Laboratory data

MgO (Fm-3m): Photon energy at the peak of the higher of two strong ultraviolet absorption bands that trace Fe3+ introduces inside the band gap of MgO (5.7 eV) by measurement -> value 46000 cm-1
Ga2O3 (R-3c): Frequency of the lower A2u infrared TO phonon with all Ga of corundum Ga2O3 replaced by Al (sapphire); up from 271.5 cm-1 with no Al by measurement -> value 396 cm-1
GaAs (F-43m, film): Frequency of the GaAs-like longitudinal optical (LO) zone-centre phonon in Al0.12Ga0.88As, i.e. GaAs with 12% of Ga replaced by Al (the frequency itself, not a shift) by measurement -> value 291 cm-1
WS2 (P63/mmc, film, 1 layer): Wavenumber of a new Raman mode (J2) that appears in heavily V-doped monolayer WS2, absent in the undoped sheet and strongest where about 33% of W is replaced by V by measurement -> value 210 cm-1
HgTe (F-43m, 30 K): Frequency (not a shift) of the main HgTe-like TO phonon line in Hg1-xCdxTe with x = 0.20, at 30 K, the same in n- and p-type samples by measurement -> value 118 cm-1
CaF2 (Fm-3m): Height of the first excited spin-orbit level (triplet Γ4) above the singlet ground state (Γ1) of an Fe2+ impurity in the cubic crystal field of CaF2, ±2 cm-1, from low-temperature Mössbauer spectra. It is a splitting within the ion's 3d6 ground orbital doublet, not a change of the band gap; the amount of Fe isn't stated in the abstract by measurement -> value 16 cm-1
GaAs (P63mc, nanostructure): A1(TO) phonon frequency of a wurtzite GaAs nanowire at the greatest uniaxial (not biaxial) compression along c, the compressive end of a strain range stated as ±2% and inferred from a k·p fit, up from 265.5 cm-1 unstrained, at room temperature by measurement -> value 272.2 cm-1
HfN (Fm-3m): Position of the upper (longitudinal) zone-boundary acoustic Raman band under 21 GPa of pressure; up from 169 cm-1 at 0 GPa by measurement -> value 179 cm-1
Al2O3 (C2/m): Photon energy of the upper line of the fluorescence doublet of dilute Cr3+ in theta-Al2O3 (2E excited level above the 4A2 ground state; an internal d-d transition, not a band gap) by measurement -> value 14645 cm-1
Bi2Te2Se (R-3m, 295 K): Room-temperature frequency of the lower out-of-plane Raman mode, A1g(1), with all Se replaced by S (x = 1, nominal Bi2Te2S). It is unchanged from 62.0 cm-1 in unsubstituted Bi2Te2Se in the same work; the value is the frequency itself, not the shift by measurement -> value 62 cm-1
HfN (Fm-3m): Upper acoustic-band Raman peak (longitudinal Hf vibrations near the zone boundary) under 21 GPa of compression without a pressure medium; up from 169 cm-1 at zero pressure by measurement -> value 179 cm-1
YVO4 (I41/amd): Ambient-pressure frequency of the highest Raman mode (Ag symmetric V-O stretch) of YVO4 after the change to scheelite (I41/a), down from 891.1 cm-1 in the zircon type (I41/amd) by measurement -> value 829.4 cm-1
ZrN (Fm-3m): Frequency of the optical-band Raman peak (phonon density-of-states maximum) under a pressure of 32 GPa, up from 506 cm-1 at 0.2 GPa by measurement -> value 552 cm-1
Al2O3 (R-3c, 4.2 K): Zero-field (spin-orbit) splitting of the spin-1 ground state of dilute V3+ on the Al site of corundum, between its Ms = 0 and Ms = ±1 levels by measurement -> value 8.25 cm-1
BaLiF3 (Pm-3m): Octahedral crystal-field parameter Dq (one tenth of the t2g-eg splitting) of Co2+ in BaLiF3 with 0.44 mol% Co, presumed on the Li site, from the measured d-d absorption bands by measurement -> value 936 cm-1
La4Ti3O12 (R-3, powder, 20 K): Crystal-field splitting 10Dq of Mn4+ (peak of the 4A2g to 4T2g excitation band, a position the authors call imprecise), tentatively assigned to Mn on the strongly distorted, non-centrosymmetric Ti(2) site of La4Ti3O12, with 0.067% of Ti replaced by Mn, at 20 K by measurement -> value 17271 cm-1
MgSiO3 (Pnma, polycrystal): Peak of the Fe2+ to Fe3+ intervalence charge-transfer absorption band inside the gap of Mg0.94Fe0.06SiO3 perovskite (10% of the Fe ferric) at ambient pressure by measurement -> value 14900 cm-1
CdCu2GeSe4 (I-42m, powder): Position of the lower of two extra Raman peaks that appear in tetragonal Cu2CdGeSe4 when a nominal 5% of the Se is replaced by S by measurement -> value 223 cm-1
Ga2O3 (R-3c, film): Frequency of the lower A2u infrared TO phonon of corundum Ga2O3 with 7% of Ga replaced by Al; up from 271.5 cm-1 with no Al by measurement -> value 274.9 cm-1
HfN (Fm-3m): Position of the optical (nitrogen) Raman band, a phonon density-of-states peak, at 0 GPa: the reference for a series that rises to 576 cm-1 at 32 GPa by measurement -> value 521 cm-1
SiO2 (P3121): Frequency of the strongest A1 Raman line of alpha-quartz with 93.3% of Si replaced by Ge, at room temperature; down from 463.6 cm-1 in pure SiO2 by measurement -> value 443.4 cm-1
InAs (P63mc, nanostructure, along c): Frequency of the local vibrational mode of an isolated Si atom on an In site in wurtzite InAs, for vibration along the c axis (the mode's absolute wavenumber, not a shift) by measurement -> value 355 cm-1
ZrN (Fm-3m): Frequency of the optical-band Raman peak (phonon density-of-states maximum) under a pressure of 9.4 GPa, up from 506 cm-1 at 0.2 GPa by measurement -> value 521 cm-1
ZrN (Fm-3m): Frequency of the transverse acoustic band's Raman peak (phonon density-of-states maximum) under a pressure of 32 GPa, up from 179 cm-1 at 0.2 GPa by measurement -> value 201 cm-1